The band gap in caesium cadmium chloride amounts to 4.75 eV. Cs3Sb0.48Bi1.52Cl9 is a semiconductor whose band gap is 2.88 eV. The band gap of CsTl0.84Cl3 is 2.5 eV. Eg(CsSnCl1.5Br1.5) = 2.26 eV.